Experiment gives Hf (P63/mmc, polycrystal, 298 K) a linear thermal expansion coefficient of 5.9 10⁻⁶/K. Experiments find that AuSn4 (Ccce, 298 K) has a linear thermal expansion coefficient of 20 10⁻⁶/K. Experiments find that ZrH2 (I4/mmm, polycrystal, 297 to 573 K) has a linear thermal expansion coefficient of 9.3 10⁻⁶/K. Experiment gives LiYF4 (I41/a, in the basal plane, 300 K) a linear thermal expansion coefficient of 13 10⁻⁶/K. Experiments find that PbIn6Te10 (P3221, along c, 298 to 723 K) has a linear thermal expansion coefficient of 6.4 10⁻⁶/K. Experiment gives HfSiO4 (I41/amd, along c, 293 to 1293 K) a linear thermal expansion coefficient of 5.1 10⁻⁶/K. Experiment gives CuIn5S8 (Fd-3m, 300 K) a linear thermal expansion coefficient of 10 10⁻⁶/K. Experiments find that Cd2Re2O7 (Fd-3m, powder, 295 K) has a linear thermal expansion coefficient of 4.9 10⁻⁶/K. Experiments find that CaCO3 (R-3c, 293 to 373 K) has a linear thermal expansion coefficient of 4.4 10⁻⁶/K. Experiment gives Ca2Sb2O7 (Imma, powder, along a, 298 to 1273 K) a linear thermal expansion coefficient of 9.5 10⁻⁶/K. Experiment gives Er2Si2O7 (C2/m, polycrystal, 295 to 1523 K) a linear thermal expansion coefficient of 4.3 10⁻⁶/K. Experiments find that Ca3TaGa1.5Al1.5Si2O14 (P321, along c, 295 to 1473 K) has a linear thermal expansion coefficient of 8.6 10⁻⁶/K. Experiments find that CrTe (P63/mmc, 280 to 340 K) has a linear thermal expansion coefficient of -9.6 10⁻⁶/K. Experiment gives Ca2Sb2O7 (Imma, powder, along b, 298 to 1273 K) a linear thermal expansion coefficient of 10 10⁻⁶/K. Experiment gives TiO2 (I41/amd, in the basal plane, at 298 K, by synchrotron x-ray diffraction, on a powder) a linear thermal expansion coefficient of 4.5 10⁻⁶/K. Experiments find that Pr2CuO4 (I4/mmm, powder, in the basal plane, 298 to 1123 K) has a linear thermal expansion coefficient of 13 10⁻⁶/K.